Some typical values of the gap are 0 eV for ScV₆Sn₆, 2.2 eV for Cu₃NaSn₂O₆, 0.61 eV for Ge0.946Sn0.054 and 0.92 eV for Cu₄SnS₄.